Laboratory data

Task: give the experimental result for CuAl (C2/m, 295 K).
Answer: resistivity 8.7 μΩ cm

Task: give the experimental result for OsB2 (Pmmn, ceramic, orthorhombic, 300 K).
Answer: resistivity 36 μΩ cm